Measured properties

By experiment, one obtains for NaNO2 (Imm2) a bulk modulus of 21.9 GPa.
Measurements on V15Pt (Im-3m) yield a bulk modulus of 176 GPa.
By experiment, one obtains for Li2RhO3 (C2/m, powder, monoclinic honeycomb, low-pressure phase, 300 K) a bulk modulus of 100.4 GPa.
Measurements on InN (Fm-3m) yield a bulk modulus of 170 GPa.
By experiment, one obtains for La(P3Ru)4 (Im-3, powder) a bulk modulus of 172 GPa.
By experiment, one obtains for RbCl (Fm-3m, 4.2 K) a bulk modulus of 18.7 GPa.
By experiment, one obtains for SnN2 (Pa-3) a bulk modulus of 219 GPa.
By experiment, one obtains for TiC0.91 (Fm-3m, 300 K) a bulk modulus of 242 GPa.
By experiment, one obtains for Li (Im-3m) a bulk modulus of 11.6 GPa.
Measurements on ZrSiO4 (I41/amd, zircon, tetragonal) yield a bulk modulus of 227 GPa.
By experiment, one obtains for MgSiO3 (Pbca, 295 K) a bulk modulus of 107.8 GPa.
Measurements on InBO3 (R-3c, powder) yield a bulk modulus of 158 GPa.
By experiment, one obtains for AlAsO4 (P3121, low-quartz type) a bulk modulus of 36 GPa.
By experiment, one obtains for Tc (P63/mmc) a bulk modulus of 288 GPa.
By experiment, one obtains for Ti (P63/mmc, hcp alpha phase) a bulk modulus of 114 GPa.
Measurements on Zn2TiO4 (Fd-3m) yield a bulk modulus of 162 GPa.
By experiment, one obtains for Bi2Te3 (R-3m, at room temperature) a bulk modulus of 37.4 GPa.
Measurements on Li (Im-3m) yield a bulk modulus of 13.3 GPa.
Measurements on ThTe (Pm-3m) yield a bulk modulus of 102 GPa.
By experiment, one obtains for CaTiSiO5 (P21/c, powder, low-pressure titanite P21/a, 300 K) a bulk modulus of 123.3 GPa.
Measurements on B6O (R-3m, polycrystal) yield a bulk modulus of 230 GPa.
Measurements on BaClF (P4/nmm, 298 K) yield a bulk modulus of 44 GPa.
Measurements on LaRu4Sb12 (Im-3) yield a bulk modulus of 98 GPa.
Measurements on MgSiN2 (Pna21, powder) yield a bulk modulus of 184 GPa.
Measurements on Mg2SiO4 (Fd-3m) yield a bulk modulus of 185 GPa.
Measurements on SiO2 (P3221, on a single crystal) yield a bulk modulus of 37.1 GPa.
Measurements on SnO2 (Pa-3, powder) yield a bulk modulus of 246 GPa.
By experiment, one obtains for Zn1.92Ti1.04O4 (Fd-3m) a bulk modulus of 156 GPa.
Measurements on NiO (Fm-3m, rhombohedrally distorted rock salt) yield a bulk modulus of 170.4 GPa.
Measurements on Al (Fm-3m) yield a bulk modulus of 75.9 GPa.
By experiment, one obtains for Ho2Ti2O7 (Fd-3m) a bulk modulus of 193.5 GPa.
By experiment, one obtains for LiN3 (C2/m) a bulk modulus of 19.1 GPa.